Consider LuI3, which has a band gap of 4.2 eV.

The band gap in Cu3LuS3 amounts to approximately 1.5 eV.

LuGe2 is a metallic conductor, and has no band gap.

LuNiAl is a metallic conductor, and has no band gap.

What is the band gap of B2LuOs? It has none, as it is a metal.

The conduction band of Lu3Al5O12 lies about 7.0 eV above its valence band.

AgLu(MoO4)2 possesses a band gap of 3.08 eV.

LuAl3 is a metallic conductor, and has no band gap.

Lu2Fe3Si5 is a metal ($E_g$ = 0 eV).

LuGa3 is a metal ($E_g$ = 0 eV).